Reported measurements

Sr2Sb2Se3O2 (P21/c, at an unstated temperature, by diffuse reflectance, on a powder) | measured | optical gap 1.72 eV
Co(SbO3)2 (P42/mnm, powder, UV-visible spectroscopy) | measured | optical gap 1.82 eV
Ba0.999Eu0.001ClI (Pnma, exciton peak in VUV luminescence excitation spectrum, 77 K) | measured | optical gap 6.0 eV
Mg2PN3 (Cmc21, at an unstated temperature, by diffuse reflectance spectroscopy) | measured | optical gap 5.0 eV
Ga0.832In0.168As0.134Sb0.866 (F-43m, infrared transmission edge) | measured | optical gap 0.56 eV
SrFBiS2 (P4/nmm, at an unstated temperature, by optical absorption, on a powder) | measured | optical gap 1.07 eV
Y2O3 (Ia-3, film, cubic (bixbyite), UV/Vis spectroscopy) | measured | optical gap 5.56 eV
Li2In2GeS6 (Cc, at an unstated temperature) | measured | optical gap 3.45 eV
YbVO4 (I41/amd, at an unstated temperature, by optical absorption, on a single crystal) | measured | optical gap 3.79 eV
KNb3O8 (Cmcm, at an unstated temperature, on a powder) | measured | optical gap 3.7 eV
Cs3Bi0.8Sb1.2Br9 (P-3m1, absorption edge) | measured | optical gap 2.45 eV
Ba5(BO3)3F (Pnma, orthorhombic, Sr5(BO3)3F type, optical absorption, 80 K) | measured | optical gap 5.42 eV